Gd₃WO₆Cl₃ is characterized by a band gap of 3.65 eV.

ZnHg₃S₂Cl₄ has a 2.65 eV band gap.

The valence and conduction bands of CsEuCl₃ are separated by approximately 2.91 eV.

The band gap of Cs₂In₂Cl₆ is approximately 3.0 eV.